Eg(Sr2MnGe2O7) = 3.5 eV. How wide is the bandgap in MnCr2O4? It's 2.5 eV. Ti4MnBi2 is a metallic conductor, and has no bandgap. What is the bandgap of Zn0.51Mn0.49Ga2Se4? It is about 2.38 eV. It takes around 2.41 eV to lift an electron across the bandgap of Rb2MnP2Se6. With a bandgap of 3.0 eV, MnPS3 is a semiconductor.